It takes 2.4 eV to lift an electron across the gap of TaIrSn.

Consider Y2Ir2O7, which has a gap of approximately 0.4 eV.